For RbSmGeSe₄, the band gap is 2.2 eV.

Eg(GeS0.63Se0.37) = 1.42 eV.

For Ge₂Y, the band gap is zero.

Another example is Li₂GeO₃, with a band gap of about 6.0 eV.